Values from experiment

| composition | unit cell, measured |
|---|---|
| Li6.5Sn2 (Cmmm, 200 K) | a = 9.818 Å, b = 13.826 Å, c = 4.719 Å |